According to lab measurements, Co2Sn (P63/mmc, polycrystal, 10 K) has a saturation moment per atom of 0.2667 μB.

In the laboratory, Ni0.669Fe0.331 (Fm-3m, 2 K) shows a saturation moment per atom of 1.444 μB.